Values from experiment

Q: What unit cell has been measured for C10H9NOS (P-1, 100 K)?
A: 9.6 Å³ per atom.

Q: What unit cell has been measured for C10H12Cl2CuN4O2 (P-1, 123 K)?
A: 10.4 Å³ per atom.

Q: What unit cell has been measured for Ba2KNaTe2O9 (P63/mmc, 6H-BaTiO3-type triple perovskite, 293 K)?
A: a = 5.96 Å, c = 14.94 Å.

Task: give the experimental result for TiPt3 (Pm-3m).
Answer: unit cell a = 3.92 Å